Band gap
- Cu2SrGeS4: 2.8 eV
- Cu1.10Ga1.09Ge0.91S4: 2.49 eV
- CsDyZnS3: 3.84 eV
- thallium antimony disulfide (TlSbS2): 1.56 eV
- ZnLu2S4: 3.7 eV
- CuBiS2: 1.65 eV
- NaB3P2S10: 3.42 eV
- CoTa3S6: 0 eV
- iridium disulfide: 0.9 eV
- MnTa4S8: 0 eV